Laboratory data

Se (P3121, trigonal chain structure) | measured | bulk modulus 14.9 GPa
HfTe3 (P21/m, powder, 295 K) | measured | bulk modulus 45.3 GPa
CuFeO2 (R-3m, powder) | measured | bulk modulus 148 GPa
YCrO3 (Pnma, powder) | measured | bulk modulus 208.4 GPa
Bi12GeO20 (I23, powder) | measured | bulk modulus 63 GPa
Pb2SnO4 (Pbam, powder, orthorhombic ambient phase) | measured | bulk modulus 36 GPa
SnO2 (Pbcn, powder) | measured | bulk modulus 208 GPa
LaGaO3 (Pnma) | measured | bulk modulus 172 GPa